The gap is 2.82 eV for Zn0.9Ga0.1N0.1O0.9 and 4.28 eV for BiB2O4(OH).